Laboratory data

When ZrCo0.9Ni0.1 (Pm-3m) is measured, the unit cell is a = 3.197 Å.
When C26H26Br2N2S3 (P-1, 298 K) is measured, the unit cell is 11.26 Å³ per atom.
When YNiGe (Pnma, powder) is measured, the unit cell is a = 6.9 Å, b = 4.203 Å, c = 7.287 Å.
Researchers measured Nb0.88Ti0.12FeSb (F-43m, 96.7% dense) and found that its unit cell is a = 5.944 Å.
Researchers measured KFe(SO4)2 (C2/m, powder) and found that its unit cell is a = 8.152 Å, b = 5.151 Å, c = 7.875 Å.
Researchers measured GdTiFe11 (I4/mmm) and found that its unit cell is a = 8.533 Å.
Researchers measured BaNi2As1.858P0.142 (I4/mmm, 295 K) and found that its unit cell is a = 4.133 Å, c = 11.64 Å.
Researchers measured ReO3 (P6322, powder) and found that its unit cell is a = 4.85 Å, c = 4.48 Å.
When Dy3Si3O10F (P21/c) is measured, the unit cell is 12.44 Å³ per atom.
Researchers measured Ce4Co2InGe4 (C2/m, 173 K) and found that its unit cell is a = 15.935 Å, b = 4.336 Å, c = 7.26 Å.
Researchers measured C4H10Br2CuN10 (P-1, powder, 295 K) and found that its unit cell is a = 5.222 Å, b = 6.508 Å, c = 9.117 Å.
Researchers measured La3Co4Sn13 (Pm-3n, 295 K) and found that its unit cell is a = 9.637 Å.
When SiC (R3m) is measured, the unit cell is a = 3.079 Å, c = 211.543 Å, 10.34 Å³ per atom.
When Yb5Ag3 (I4/mcm) is measured, the unit cell is a = 7.942 Å, c = 14.881 Å, 29.33 Å³ per atom.
When NaNb3O8 (Ibam) is measured, the unit cell is a = 7.324 Å, b = 10.31 Å, c = 7.043 Å, 11.08 Å³ per atom.
When Ti1.034Fe0.877Mn0.09H2.0 (Cmmm) is measured, the unit cell is a = 6.238 Å.